Ca4Al2O6Fe2As2
Gap: 0 eV

YbFe4P12
Gap: 0 eV

Fe10Ti10O35
Gap: 2.5 eV

Fe2TiO4
Gap: 2.12 eV

Lu(FeGe)2
Gap: 0 eV

Fe3Si
Gap: 0 eV